Reported measurements

[lab-measured] Pb (Fm-3m, 295 K): Molar volume change of lead on going from fcc to hcp at the 130 kbar room-temperature transition, V(hcp) minus V(fcc) (negative means hcp is denser; uncertainty 0.06 cm3/mol): value = -0.18 cm3/mol